CeCoGe3 is metallic, so its band gap is 0 eV.

For CoCl2, the band gap is approximately 3.35 eV.

The valence and conduction bands of Sr2Co(BO3)2 are separated by 3.5 eV.

What is the band gap of CoGe2? It has none, as it is a metal.